Zn0.12Mn0.88Ga2Se4 (Eg = 2.65 eV) is a semiconductor.

The band gap of PbTaSe₂ is 0 eV, as it is metallic.

Consider silver selenite (Ag₂SeO₃), which has a band gap of approximately 3.72 eV.

The conduction band of Li₂ZnGeSe₄ lies approximately 2.5 eV above its valence band.

CuSeTe has a band gap of 0 eV. It is a metal.

The accepted value for the band gap of CsPbPSe₄ is about 2.08 eV.

Tl0.8In0.8Sn0.2Se2 is a semiconductor with a band gap of around 1.79 eV.

Copper antimony diselenide (CuSbSe₂) has a wider band gap (1.1 eV) than Dy₄Ti(SeO)₄ (0.31 eV).

For CsAgSe₄, the band gap is 1.63 eV.